NbSiAs
Band gap: 0 eV

GaAs0.6P0.4
Band gap: 1.91 eV

ZnAs2
Band gap: 0.92 eV

In0.821Ga0.179As
Band gap: 0.54 eV

Mn2As4H32S16N8
Band gap: 2.31 eV

RuPAs
Band gap: 0.8 eV

K2SnAs2S6
Band gap: 1.89 eV

MnAs3H4S6N
Band gap: 2.08 eV

As0.19P0.81
Band gap: 0.2 eV

MnAs
Band gap: 0 eV